SrPd3O4 has a bandgap of about 0.22 eV. What is the bandgap of SrBiClO2? It is around 3.5 eV. Sr3SbN possesses a bandgap of 1.15 eV. For SrMnGe2O6, the bandgap is 3.39 eV.